Values from experiment

In the laboratory, Ba3Yb4O9 (R3) shows a unit cell of a = 6.042 Å, c = 24.859 Å, 16.37 Å³ per atom. According to lab measurements, Yb15C19 (P-421c) has a unit cell of a = 7.906 Å, c = 15.539 Å, 14.28 Å³ per atom. In the laboratory, BaSi3Pt (I4mm) shows a unit cell of a = 4.408 Å, c = 10.017 Å. In the laboratory, AlC12O5 (P21/c, 298 K) shows a unit cell of 14.05 Å³ per atom. According to lab measurements, CuInP2S6 (Cc, powder) has a unit cell of a = 6.096 Å, b = 10.564 Å, c = 13.629 Å. In the laboratory, ScAl3N4 (P63mc, 28 nm) shows a unit cell of c = 4.98 Å. In the laboratory, IrIn3 (P42/mnm) shows a unit cell of a = 6.993 Å, c = 7.191 Å. In the laboratory, Cu2Cl2O (Fddd, 293 K) shows a unit cell of a = 7.448 Å, b = 9.599 Å, c = 9.689 Å, 17.32 Å³ per atom.